GeV4S8 (F-43m) exhibits a band gap of 0.3 eV.

What is the band gap of GeIrZr? It has none, as it is a metal.

What is the band gap of NdAl4Ge2Au? It has none, as it is a metal.

For LaGe, the band gap is zero.

URhGe has a band gap of 0 eV. It is a metal.

CsGeI3 possesses a band gap of 1.6 eV.